antimony(III) fluoride
Gap: 4.3 eV

CsIO₂F₂
Gap: 4.5 eV

lithium barium fluoride (LiBaF₃)
Gap: 9.8 eV

Nb₃O₇F
Gap: 3.39 eV

cadmium(II) fluoride (CdF₂)
Gap: 8.0 eV

barium fluoride bromide
Gap: 8.3 eV

nickelous fluoride (NiF₂)
Gap: 9.0 eV

zinc(II) fluoride (ZnF₂)
Gap: 7.0 eV

RbPbCO₃F
Gap: 4.1 eV

LaS0.813Se0.187F
Gap: 2.53 eV